Take the band gap of BaGa4Se7 to be approximately 2.64 eV. CuGa0.75In0.25Se2's band gap is 1.46 eV. The conduction band of In1.2Ga0.8HgSe4 lies 1.79 eV above its valence band. MnGa2Se4 is a semiconductor with a band gap of approximately 2.5 eV. It takes 2.38 eV to lift an electron across the band gap of Zn0.51Mn0.49Ga2Se4. Zn0.9Ge0.9Ga0.2N2 is a wide-gap material with a band gap of approximately 3.05 eV.